{"formula": "Se (P3121, nanostructure): Decrease (red shift) of the A1 chain-breathing Raman mode (237 cm-1) of trigonal Se per 1% of uniaxial, not biaxial, tensile strain along the c axis (the chains), for strains under 1%; a positive value means the frequency falls under tension", "source": "measured", "value [cm-1 per % strain]": 0.56}
{"formula": "BN (P-6m2, nanostructure, 60 layers): Shift of the in-plane E2g Raman mode (fitted as one peak) of a 20 nm h-BN sheet (about 60 layers) per 1% of in-plane uniaxial tensile strain applied to its substrate, linear up to about 0.2%; negative means softening under tension. Strain transfer falls with thickness; strain axis not indexed to the lattice", "source": "measured", "value [cm-1 per % strain]": -7.7}
{"formula": "InSe (P-6m2, film, 20 nm): Shift of the highest first-order Raman mode, near 226 cm-1, per 1% of biaxial tensile strain in the (0001) plane, over 0 to 0.48% (negative means softening)", "source": "measured", "value [cm-1 per % strain]": -5.77}
{"formula": "As (Cmce, film, 15.8 nm): Slope of the in-plane Ag2 Raman mode (about 254 cm-1) of black arsenic with uniaxial strain along the armchair direction ([001] in Cmce), fitted on the tensile side, 0 to +0.31%. Positive strain is tensile, so the mode stiffens on stretching", "source": "measured", "value [cm-1 per % strain]": 0.5}
{"formula": "Te (P3221, nanostructure): Approximate decrease of the A1 Raman frequency (121 cm-1 unstrained) of bent Te nanowires per 1% of local peak uniaxial (not biaxial) tensile strain along the c axis, up to 2.3%; a positive value is a red shift", "source": "measured", "value [cm-1 per % strain]": 1.1}
{"formula": "C (P63/mmc, nanostructure, 1 layer): Shift of the two-phonon Raman 2D band of monolayer graphene per 1% of equibiaxial in-plane tensile strain (negative = softens under tension). Mean over flakes, +/- 6, at 785 nm excitation, for strains of up to about 0.3-0.4%", "source": "measured", "value [cm-1 per % strain]": -148.2}
{"formula": "InSe (P-6m2, film, 20 nm): Shift of the A2''(1) Raman mode near 198 cm-1 per 1% of biaxial tensile strain in the (0001) plane, over 0 to 0.48% (negative means softening)", "source": "measured", "value [cm-1 per % strain]": -5.32}